Some typical values of the band gap are 2.49 eV for Cu2BaGeS4, 2.6 eV for SrCdGeS4, 1.42 eV for GeS0.63Se0.37 and 0 eV for Co0.3333TiS2.